| Compound | Band gap (eV) |
|---|---|
| SnTe | 0.18 |
| Ag3Sn | 0 |
| Cs2CdSn3Se8 | 2.16 |
| Cu3NaSn2O6 | 2.2 |